La2PbSe4
Band gap: 1.26 eV

Ta3Pb
Band gap: 0 eV

PbFe0.5Nb0.5O3
Band gap: 2.67 eV

RbPb2Cl2Br3
Band gap: 3.62 eV

PbTe
Band gap: 0.31 eV

Pb9As4S15
Band gap: 1.6 eV